The conduction band of BaFe1.79Se3 lies around 0.3 eV above its valence band. Fe3Th7 has a band gap of 0 eV. It is a metal. For La4FeSb2S10, Eg = 1.0 eV. For TlFeTe2, the band gap is approximately 0.42 eV. It takes 0.66 eV to lift an electron across the band gap of Fe2SiSe4. What is the band gap of FeAs? It has none, as it is a metal.